| Crystal | Gap (eV) |
|---|---|
| CsVO3 | 3.1 |
| CuScO2 | 3.5 |
| Lu0.5Pr0.5VO4 | 3.21 |
| Pb2Ru2O6.5 | 0 |
| Fe2TiO5 | 2.2 |
| KBe2BO3F2 | 8.43 |
| LaRhO3 | 1.6 |
| CuCrO2 | 3.2 |
| Nb3O7F | 3.39 |
| Bi7O5F11 | 4.05 |